The forbidden gap in CeScO₃ amounts to around 2.91 eV. For ScNiSb, E_g = 0.38 eV. For Sc, the forbidden gap is zero. ScCuCa0.05O2 is a wide-gap material. Its forbidden gap is 3.93 eV.